It takes about 1.2 eV to lift an electron across the energy gap of IrSi₃As₃.

IrSn₂ has an energy gap of 0 eV. It is a metal.

Ir₃Lu has no energy gap: it is a metal.

The energy gap of In1.2Ga0.8HgSe4 is about 1.79 eV.